Al6Re is a metal (E_g = 0 eV).

AuAl is a metal, with no band gap.

The conduction band of ZnAl2Se4 lies around 3.5 eV above its valence band.

Si2Al4O4N4 has a 5.0 eV band gap.

The accepted value for the band gap of Cu1.1Al0.9Se1.9 is around 2.61 eV.

Ba2AlSbS5 has a band gap of about 2.57 eV.

NaAl11O17 exhibits a band gap of 6.0 eV.

Consider Al2S3, which has a band gap of 4.1 eV.

Take the band gap of Ca5Al2Sb6 to be around 0.5 eV.

Consider Al4SiC4, which has a band gap of approximately 2.5 eV.